Laboratory data

MgNi3C0.887 (Pm-3m, 295 K) by measurement -> unit cell a = 3.795 Å
Sn(IO3)4 (P-1, 296 K) by measurement -> unit cell a = 5.058 Å, b = 6.281 Å, c = 8.386 Å
Bi2Ge0.4Si0.6O5 (Cmc21) by measurement -> unit cell a = 15.412 Å, b = 5.484 Å, c = 5.371 Å
La2Zn6Ge3 (P-62m) by measurement -> unit cell a = 7.709 Å, c = 4.15 Å, 19.41 Å³ per atom